Laboratory data

[lab-measured] PbBi2Te4 (R-3m, an indirect gap, at 17 K, by angle-resolved photoemission, on a single crystal): band gap = 0.23 eV